HfSe2 (P-3m1, transmittance and thermoreflectance, 300 K) by measurement -> band gap 1.24 eV